{"formula": "Cu6Sn5 (C2/c, polycrystal, load 0.0025 N)", "source": "measured", "nanoindentation hardness [GPa]": 7.25}
{"formula": "Al2SiO5 (P-1)", "source": "measured", "nanoindentation hardness [GPa]": 10.7}
{"formula": "InP (F-43m)", "source": "measured", "nanoindentation hardness [GPa]": 6.41}
{"formula": "Ta0.31Ti0.69C (Fm-3m, load 0.006 N)", "source": "measured", "nanoindentation hardness [GPa]": 29.2}
{"formula": "ReB2 (P63/mmc, polycrystal, 98.7% dense)", "source": "measured", "nanoindentation hardness [GPa]": 39.5}
{"formula": "Li6PS5Cl (F-43m, polycrystal, 98% dense)", "source": "measured", "nanoindentation hardness [GPa]": 1.62}
{"formula": "Ti0.75Nb0.25C (Fm-3m, load 0.006 N)", "source": "measured", "nanoindentation hardness [GPa]": 32.1}
{"formula": "Zr2.025Ni2Sn0.975 (P42/mnm, 99.1% dense, load 0.01 N)", "source": "measured", "nanoindentation hardness [GPa]": 10}
{"formula": "LiNbO3 (R3c)", "source": "measured", "nanoindentation hardness [GPa]": 6.6}
{"formula": "LiMn2O4 (Fd-3m, powder)", "source": "measured", "nanoindentation hardness [GPa]": 6.95}
{"formula": "Ti0.545Zr0.455B2 (P6/mmm, 97% dense)", "source": "measured", "nanoindentation hardness [GPa]": 34}
{"formula": "Co2MoB4 (Immm, polycrystal, load 0.25 N)", "source": "measured", "nanoindentation hardness [GPa]": 21.5}
{"formula": "CeO2 (Fm-3m, polycrystal, 95.3% dense, load 0.005 N)", "source": "measured", "nanoindentation hardness [GPa]": 6.44}
{"formula": "Ba2YNbO6 (Fm-3m, polycrystal, 98% dense, load 0.25 N)", "source": "measured", "nanoindentation hardness [GPa]": 7.18}
{"formula": "Ti0.93Nb0.07C (Fm-3m, load 0.006 N)", "source": "measured", "nanoindentation hardness [GPa]": 30.8}
{"formula": "Ti5Si3 (P63/mcm, polycrystal, load 0.05 N)", "source": "measured", "nanoindentation hardness [GPa]": 16.4}
{"formula": "Ti0.17Ta0.79V0.04C (Fm-3m, load 0.006 N)", "source": "measured", "nanoindentation hardness [GPa]": 30.3}
{"formula": "Zr0.852Y0.148O1.926 (Fm-3m, 97.3% dense, load 0.009 N)", "source": "measured", "nanoindentation hardness [GPa]": 17.3}
{"formula": "VC (Fm-3m, load 0.006 N)", "source": "measured", "nanoindentation hardness [GPa]": 30.4}
{"formula": "Nb7Co6 (R-3m, polycrystal)", "source": "measured", "nanoindentation hardness [GPa]": 10.9}
{"formula": "CeSn3 (Pm-3m)", "source": "measured", "nanoindentation hardness [GPa]": 1.03}
{"formula": "HfNbTaTiZrC5 (Fm-3m, load 0.05 N, 300 K)", "source": "measured", "nanoindentation hardness [GPa]": 32}
{"formula": "Ni3Sn4 (C2/m, polycrystal)", "source": "measured", "nanoindentation hardness [GPa]": 4.6}
{"formula": "B12P2 (R-3m, polycrystal)", "source": "measured", "nanoindentation hardness [GPa]": 31.3}
{"formula": "BaGa4Se7 (Pc)", "source": "measured", "nanoindentation hardness [GPa]": 3.63}
{"formula": "Mo (Im-3m, (100) face)", "source": "measured", "nanoindentation hardness [GPa]": 2.22}
{"formula": "Ti0.35V0.65C (Fm-3m, load 0.006 N)", "source": "measured", "nanoindentation hardness [GPa]": 33.1}
{"formula": "Ti0.49Ta0.49V0.02C (Fm-3m, load 0.006 N)", "source": "measured", "nanoindentation hardness [GPa]": 30.9}
{"formula": "Ti0.23Nb0.77C (Fm-3m, load 0.006 N)", "source": "measured", "nanoindentation hardness [GPa]": 31.3}
{"formula": "NbC (Fm-3m, load 0.006 N)", "source": "measured", "nanoindentation hardness [GPa]": 25.7}
{"formula": "GaTaO4 (P2/c)", "source": "measured", "nanoindentation hardness [GPa]": 11.9}
{"formula": "LiMn2O4 (Fd-3m)", "source": "measured", "nanoindentation hardness [GPa]": 6.71}